It takes approximately 1.4 eV to lift an electron across the band gap of Cu2Sn0.5Si0.5S3.

Mg(ScS₂)₂ exhibits a band gap of around 3.0 eV.

PbS0.5Se0.5 is known to have a band gap of about 0.33 eV.

The accepted value for the band gap of Pb₉Sb₈S₂₁ is 1.5 eV.

What is the band gap of NbS₃ (P21/m)? It is 0.38 eV.

CsCdAuS₂ is characterized by a band gap of approximately 3.06 eV.

Barium thioaluminate (BaAl₂S₄) (E_g = 4.1 eV) is a wide-gap material.

E_g(In₂FeS₄) = 1.38 eV.

Mn0.5Cd0.5S is characterized by a band gap of about 2.24 eV.

The conduction band of MgDy₂S₄ lies 2.38 eV above its valence band.